| Compound | Eg (eV) |
|---|---|
| CePt2In7 | 0 |
| Ce3Sn7 | 0 |
| CeTmS3 | 1.3 |
| CeC2 | 0 |
| CeFe4P12 | 0.13 |
| CeYbS3 | 1.3 |
| K2Ce(PO4)2 | 2.46 |
| ZnCe6Si2S14 | 1.8 |
| CePt3B | 0 |
| Ce3Br(SiS4)2 | 2.82 |